Reported measurements

Task: give the experimental result for Cs2AgBiBr6 (Fm-3m, powder, cubic double perovskite (elpasolite), diffuse reflectance UV-vis).
Answer: band gap 2.1 eV

Q: What band gap has been measured for Sr0.171Pb0.829Se (Fm-3m, FTIR absorption edge, 300 K)?
A: 0.75 eV.

Task: give the experimental result for TlPbI3 (Cmcm, UV-vis-IR absorption spectroscopy).
Answer: band gap 2.17 eV

Q: What band gap has been measured for Y2Na0.30O2.92 (C2/m, film, optical absorption)?
A: 6.12 eV.

Q: What band gap has been measured for Cs2AgFeCl6 (Fm-3m, cubic double perovskite, UV-Vis diffuse reflectance)?
A: 1.6 eV.

Task: give the experimental result for V2PO5 (C2/c, thermal activation of resistivity).
Answer: band gap 0.48 eV

Task: give the experimental result for Zn0.98Se0.02O (P63mc, nanostructure, UV-vis absorption with integrating sphere).
Answer: band gap 3.15 eV

Task: give the experimental result for Cu2ZnSnSe4 (I-4).
Answer: band gap 1.0 eV

Q: What band gap has been measured for Rb6Ta4S25 (C2/c, powder, diffuse reflectance)?
A: 2.35 eV.

Task: give the experimental result for Sr2MnGe2S6O (P-421m, optical).
Answer: band gap 3.51 eV

Task: give the experimental result for Cu6PS5Br (F-43m, powder, UV-vis-NIR diffuse reflectance).
Answer: band gap 2.2 eV

Task: give the experimental result for GaSb (F-43m, film, diffuse reflectance).
Answer: band gap 0.67 eV

Q: What band gap has been measured for Sb2S3 (Pnma, film, orthorhombic stibnite type, UV-Vis absorption)?
A: 1.6 eV.

Task: give the experimental result for NdHfO2N (Pnma).
Answer: band gap 3.4 eV

Q: What band gap has been measured for Zn0.51Ga0.49N0.49O0.51 (P63mc, diffuse reflectance)?
A: 2.65 eV.

Q: What band gap has been measured for In2FeS4 (Fd-3m, optical transmission, 300 K)?
A: 1.38 eV.

Task: give the experimental result for Cs4Mn0.9Cu0.1Sb2Cl12 (R-3m, doped, <111> layered vacancy-ordered double perovskite, UV-vis absorption).
Answer: band gap 1.68 eV

Task: give the experimental result for SrCu2O2 (I41/amd).
Answer: band gap 3.3 eV

Task: give the experimental result for Gd0.96Eu0.04H3O3 (P63/m, nanostructure, UV-vis absorbance).
Answer: band gap 5.68 eV

Task: give the experimental result for MgCu2SiS4 (Pmn21, powder, UV/Vis/NIR diffuse reflectance).
Answer: band gap 3.2 eV

Task: give the experimental result for Al0.772In0.228N (P63mc, film, spectroscopic ellipsometry, in the basal plane, 300 K).
Answer: band gap 4.04 eV

Q: What band gap has been measured for Gd2O3 (Ia-3, film, rounded value quoted from Badylevich et al. 2007)?
A: 6.0 eV.

Q: What band gap has been measured for GaN0.98Sb0.02 (P63mc, film, UV-Vis)?
A: 2.0 eV.

Task: give the experimental result for HfS1.36Se0.64 (P-3m1, optical absorption edge, 300 K).
Answer: band gap 1.66 eV